Measured properties

formula & method & static permittivity \\
\hline
PbZr0.2Ti0.8O3 (P4mm, film, 60 nm, along c, 293 K) & experiment & 58 \\
Li3.12PO4 (Pnma) & experiment & 5.9 \\
CaF2 (Fm-3m, at 300 K, by the method of substitution, on single crystals) & experiment & 6.8 \\
Ba2InNbLa0.036O6.054 (Fm-3m) & experiment & 36 \\
NaBr (Fm-3m) & experiment & 6.4 \\
CaCO3 (R-3c, powder) & experiment & 8.8 \\
Zn4B6O13 (I-43m, polycrystal, 293 K) & experiment & 6.8 \\
Ni3(PO4)2 (P21/c, polycrystal) & experiment & 6.2 \\
CuInSe2 (I-42d, along c) & experiment & 12 \\
LiBi(MoO4)2 (I41/a) & experiment & 44 \\
CdO (Fm-3m) & experiment & 18 \\
YAl3(BO3)4 (R32, along c, 295 K) & experiment & 11 \\
SmScO3 (Pnma) & experiment & 24 \\
ZnP2 (P21/c, along c) & experiment & 9.3 \\
LuF3 (Pnma, along b, 295 K) & experiment & 9.6 \\
KMnF3 (Pm-3m) & experiment & 9.8 \\
BaF2 (Fm-3m, at 300 K, by the method of substitution, on single crystals) & experiment & 7.4 \\
NbBi3O7 (Fm-3m) & experiment & 100 \\
LaInO3 (Pnma, along c) & experiment & 25 \\
La2O3 (Ia-3, film) & experiment & 17 \\
SrTiO3 (Pm-3m, ceramic, cubic perovskite) & experiment & 340 \\
Ba2YbTaO6 (Fm-3m, polycrystal) & experiment & 29 \\
InP (F-43m, doped, 300 K) & experiment & 12 \\
PbTiO3 (P4mm, in the basal plane) & experiment & 130 \\